The band gap of TmMo6Se8 is 0 eV, as it is metallic.

The valence and conduction bands of MoSe2 are separated by approximately 1.1 eV.

SmMo6Se8 has no band gap: it is a metal.

What is the band gap of Cd0.89Mn0.11Te? It is about 1.75 eV.

BaMn2As2's band gap is about 0.86 eV.

Mn3Pt is a metal, with no band gap.

GdMnO3 is a semiconductor. Its band gap is around 1.2 eV.

Cs4MnSb2Cl12 possesses a band gap of about 2.98 eV.

How wide is the band gap in BaMn2Sb2? It's 0.41 eV.

What is the band gap of Mn3Ga? It has none, as it is a metal.